Forbidden gap
- disilver tungstate: 3.21 eV
- CsLi0.2W1.8O6: 3.5 eV
- CsIn0.33W1.67O6: 3.5 eV
- tungsten hemiboride (W₂B): 0 eV
- CuBi(WO₄)₂: 1.8 eV
- CsTi0.5W1.5O6: 3.5 eV